The band gap is 1.67 eV for CrFeO3 and 1.8 eV for silver(I) chromate.